Band gap
- CuInSnSe4: 0.71 eV
- Cs2HgSe2: 2.9 eV